Measured properties

formula, source, value [at.% Nb]
"TiCo3 (Pm-3m, 1223 K): Solubility limit of Nb in L1_2 TiCo3 at 950 °C: up to about 5.7 at.% Nb (of all atoms) dissolves in the phase at equilibrium. This is a phase boundary, not a measured enthalpy", measured, 5.7
"Ti5Ge3 (P63/mcm, polycrystal, 1170 K): Solubility limit of Nb replacing Ti in hexagonal Ti5Ge3 at 1170 K, in at.% of all atoms (37.5 at.% is 3 of every 5 Ti atoms replaced)", measured, 37.5
"BW2 (I4/mcm): Solid solubility limit of Nb in W2B at 1500 °C: the most niobium the W2B phase dissolves in the Nb-W-B phase equilibria, in at.% Nb (the source's summary doesn't say whether of all atoms or of metal atoms)", measured, 15